InP (F-43m, extrapolated from the gap's measured dependence on temperature, by fitting a semi-empirical model) was studied experimentally, and its zero-point shift of the gap equals -54 meV.
AlN (P63mc, from extrapolating the gap's dependence on temperature) was studied experimentally, and its zero-point shift of the gap equals -483 meV.